Values from experiment

compound & method & value [1e-5 1/MPa] \\
\hline
Pt (Fm-3m, 300 K): Pressure coefficient of the electrical resistance of a platinum wire, (1/R0) dR/dP, at 300 K, from a linear fit over 0 to 70 MPa of hydrostatic pressure; negative means the resistance falls under pressure (resistance, not corrected for the wire's change of size; longer of two wires) & experiment & -1.95 \\
Pt (Fm-3m, 300 K): Pressure coefficient of the electrical resistance of a platinum wire, (1/R0) dR/dP, at 300 K, from a linear fit over 0 to 70 MPa of hydrostatic pressure; negative means the resistance falls under pressure (resistance, not corrected for the wire's change of size; shorter of two wires) & experiment & -2.02 \\